What is the bandgap of GaLa3? It has none, as it is a metal. LiLa3GeS7 exhibits a bandgap of about 3.02 eV. La2S3 possesses a bandgap of approximately 2.8 eV. Take the bandgap of LaGaO3 to be 4.4 eV. LaMnO3 is known to have a bandgap of 1.1 eV. LaRhGe3 is a metal (Eg = 0 eV). LaIn4Au2 is metallic, so its bandgap is 0 eV. The bandgap of LaPt5 is 0 eV, as it is metallic. What is the bandgap of GeLaPt? It has none, as it is a metal. LaRu2 is a metallic conductor, and has no bandgap.